{"formula": "CrIBr (Cmc21, orthorhombic CrI2-type, 300 K)", "source": "experimental", "unit cell": "a = 3.778 Å, b = 7.372 Å, c = 13.227 Å"}
{"formula": "Cs2NaVO4 (P21/m)", "source": "experimental", "unit cell": "20.14 Å³ per atom"}
{"formula": "C9H5ClN2OS (P-1)", "source": "experimental", "unit cell": "12.66 Å³ per atom"}
{"formula": "C7H8O2S (P-1, 293 K)", "source": "experimental", "unit cell": "10.32 Å³ per atom"}